| Crystal | Bandgap (eV) |
|---|---|
| lead carbonate (PbCO₃) | 4.4 |
| dicesium oxide | 2.0 |
| barium calcium tungstate | 3.6 |
| Hg₂Ta₂O₇ | 1.8 |
| lithium carbonate | 7.5 |
| strontium tetraborate | 10.33 |
| lanthanum orthophosphate | 8.7 |
| manganese chromite | 2.5 |
| cadmium ferrite (CdFe₂O₄) | 2.3 |
| CsTi0.5W1.5O6 | 3.5 |